Band gap
- Rb2TeCl6: 2.38 eV
- Cs2TeBr4I2: 1.73 eV
- CuTe2Cl: 1.2 eV
- Cr2Ge2Te6: 0.6 eV